Experiments find that Ga2O3 (C2/m) has an elastic constant C15 of -1.62 GPa.